Band gap
- Na2La2Ti3O10: 3.5 eV
- IrTi: 0 eV
- Ti0.995Cu0.005O2: 3.17 eV
- Rb1.56Ni0.78Ti7.22O16: 2.45 eV
- CsLa2Ti2NbO10: 3.85 eV
- Zr0.8Ti0.2S3: 1.65 eV